When Sr3CoTaO7 (I4/mmm) is measured, the unit cell is a = 3.921 Å, c = 20.362 Å.
When Ce4Si4O3.24N6.88Cl0.88 (P213, powder, cubic low-pressure phase) is measured, the unit cell is a = 10.432 Å.
When Y2Si2O7 (C2/m, 280 K) is measured, the unit cell is 12.92 Å³ per atom.
When Zr2CS (P63/mmc, powder, 303 K) is measured, the unit cell is a = 3.409 Å, c = 12.142 Å.
Researchers measured CePdAs (P63/mmc) and found that its unit cell is a = 4.376 Å, c = 7.812 Å.
When Al3Fe(CoO4)2 (Fd-3m) is measured, the unit cell is a = 8.166 Å.
When Mn5Te4Cl2O12 (P21/c, 293 K) is measured, the unit cell is 15.94 Å³ per atom.
When NaZnVHP2O9 (P21/c, powder, monoclinic, 15 K) is measured, the unit cell is a = 8.519 Å, b = 8.928 Å, c = 9.103 Å.
Researchers measured C16H8Cl3Cu2N4S4Se4 (P-1, 293 K) and found that its unit cell is 14.61 Å³ per atom.
When Zr2Fe12P7 (P-6) is measured, the unit cell is a = 9 Å, c = 3.592 Å, 12.00 Å³ per atom.
When GdSClO4 (P21/c) is measured, the unit cell is a = 9.437 Å, b = 6.576 Å, c = 6.801 Å.
When AlAs (F-43m, powder) is measured, the unit cell is a = 5.661 Å.